Take the band gap of Ba₃Si₆O₁₂N₂ to be 5.25 eV. The band gap of BC₂N is about 2.0 eV. Bi₂O₂NCN (Eg = 1.8 eV) is a semiconductor. LuN exhibits a band gap of 1.6 eV. Cu₃N is a semiconductor with a band gap of about 1.75 eV. For Li0.02Mg0.99Zr0.99N2, the band gap is 2.0 eV. (NH₄)₂PtI₆ possesses a band gap of 1.36 eV. LiSi₂N₃ has a band gap of 6.4 eV. CaNbO₂N is characterized by a band gap of approximately 2.0 eV. The band gap of ZnGa₂GeN₄ is 3.02 eV.